In0.93Ga0.07As has a 0.48 eV band gap. With a band gap of about 1.33 eV, CuPbAsS₃ is a semiconductor. PrOs₄As₁₂ is a metal ($E_g$ = 0 eV). With a band gap of about 0.9 eV, Ga0.6In0.4As is a semiconductor. The band gap of InAs (0.36 eV) is narrower than that of IrAs₂ (1.0 eV). For EuFe₂As₂, the band gap is zero. Consider Cu₃AsS₄, which has a band gap of 1.24 eV. The accepted value for the band gap of LiAsSe₂ is around 1.06 eV. Consider Ga0.5In0.5As, which has a band gap of 0.72 eV.